Some typical values of the band gap are 1.86 eV for Cu1.96Zn0.99Ge0.28Si0.74Se4 and 0.9 eV for Ag3AuSe2.